Values from experiment

| formula | value [muB per Ce], measured |
|---|---|
| CeIn5Rh (P4/mmm, 1.5 K): Volume-averaged Ce moment at 1.5 K of the incommensurate (1/2, 1/2, 0.416) antiferromagnetic component, one of two coexisting orders, with 70% of Rh replaced by Co | 0.27 |